How wide is the band gap in lead hafnium oxide? It's 3.4 eV. The band gap of hafnium metal is 0 eV, as it is metallic. HfIrSi is a metal (E_g = 0 eV). How wide is the band gap in Li2HfTeO6? It's 3.98 eV.